HfRuP is a metallic conductor, and has no forbidden gap.

HfRh is a metal, with no forbidden gap.

Eg(HfS0.51Se1.49) = 1.35 eV.

HfNb is a metal, with no forbidden gap.

Hf₂Se₃S is a semiconductor with a forbidden gap of approximately 1.35 eV.

The conduction band of Hf₃Fe(CuS₄)₂ lies 0.22 eV above its valence band.

Hf₅Re₂₄ is a metallic conductor, and has no forbidden gap.

What is the forbidden gap of HfN? It has none, as it is a metal.

How wide is the forbidden gap in HfSe₂? It's about 1.13 eV.

Consider HfS1.66Se0.34, which has a forbidden gap of about 1.73 eV.